Researchers measured Al0.56In0.03Ga0.41N (P63mc, room-temperature ellipsometry, in the basal plane) and found that its band gap is 4.56 eV.
Researchers measured Al0.08Ga0.92N (F-43m, film, photoluminescence, 13 K) and found that its band gap is 3.43 eV.
Researchers measured La2Co2Se2O3 (I4/mmm, powder, optical absorption) and found that its band gap is 1.4 eV.
When BaFMgBi (P4/nmm, powder, LaOAgS-type (1111) tetragonal, diffuse reflectance) is measured, the band gap is 0.9 eV.
Researchers measured TiO2 (I41/amd) and found that its band gap is 3.4 eV.
When EuZn2Sb2 (P-3m1, optical gap less a Burstein-Moss shift estimated with equal band masses, 295 K) is measured, the band gap is 0.45 eV.
When Fe2O3 (R-3c, film, alpha (hematite, corundum type), UV-vis diffuse reflectance spectroscopy) is measured, the band gap is 2.11 eV.
Researchers measured GaSe (P-6m2, modulated reflectance at room temperature) and found that its band gap is 1.98 eV.
Researchers measured Ga2O3 (R-3c, film, optical transmittance) and found that its band gap is 5.18 eV.
Researchers measured TiSe2 (P-3m1, few layer, 3 layers, normal phase, 3 trilayers, ARPES lineshape fitting, 300 K) and found that its band gap is 0.04 eV.
When BaSnS2 (P21/c, powder, monoclinic, UV-vis-NIR diffuse reflectance) is measured, the band gap is 2.4 eV.
Researchers measured Kr (Fm-3m, exciton series limit in absorption and reflection) and found that its band gap is 11.6 eV.
Researchers measured NaZrCuS3 (Cmcm, powder, diffuse reflectance) and found that its band gap is 1.4 eV.
When LaLuO3 (Ia-3, film, photoconductivity threshold) is measured, the band gap is 5.4 eV.
Researchers measured Ca2BN2Cl (Pnma, powder, diffuse reflectance) and found that its band gap is 3.99 eV.
Researchers measured Ti0.9Mg0.1O2 (I41/amd, nanostructure, UV-vis absorption, 295 K) and found that its band gap is 3.1 eV.
When SrAl2O4 (P21) is measured, the band gap is 6.5 eV.
When LiAsSe2 (Cc, powder) is measured, the band gap is 1.11 eV.
Researchers measured In0.93Ga0.07As (F-43m, photoluminescence, 11 K) and found that its band gap is 0.48 eV.
When BaCuSF (P4/nmm, optical measurement) is measured, the band gap is 3.2 eV.
Researchers measured Cs2AgBiBr6 (Fm-3m, cubic double perovskite, optical absorption, 300 K) and found that its band gap is 1.87 eV.
Researchers measured Al0.419Ga0.581N (P63mc, wurtzite (hexagonal), spectroscopic transmittance/reflectance) and found that its band gap is 4.23 eV.
Researchers measured Bi2MoO6 (Pca21, powder, orthorhombic Aurivillius (gamma), UV-vis diffuse reflectance) and found that its band gap is 2.48 eV.
When Ca0.99Cu0.01TiO3 (Pnma, UV-vis absorption, 295 K) is measured, the band gap is 3.0 eV.
When Al0.12Ga0.88N (P63mc, wurtzite, optical transmission, 295 K) is measured, the band gap is 3.64 eV.
When La2O2Sb (I4/mmm, film, anti-ThCr2Si2 type tetragonal, optical absorption (FTIR and UV-vis-NIR)) is measured, the band gap is 0.17 eV.
When GaAs0.82P0.18 (F-43m, photoluminescence) is measured, the band gap is 1.66 eV.
When NbFeSb (F-43m, at an unstated temperature, from high-temperature transport measurements) is measured, the band gap is 0.51 eV.
Researchers measured CdSe0.36Te0.64 (F-43m, photoluminescence exciton peak) and found that its band gap is 1.38 eV.
Researchers measured Zn0.99Na0.01O (P63mc, film, optical transmission) and found that its band gap is 3.23 eV.
When Tl2HgGeSe4 (I-42m, tetragonal I-42m, optical absorption, 300 K) is measured, the band gap is 1.28 eV.
Researchers measured ZnS0.7O0.3 (F-43m, room-temperature optical transmission, 300 K) and found that its band gap is 3.1 eV.